Gap
- calcium manganate: 1.55 eV
- Ca₃Mn₂O₇: 1.29 eV
- calcium iridate (CaIrO₃): 0.34 eV
- Ca₂NiOsO₆: 0.33 eV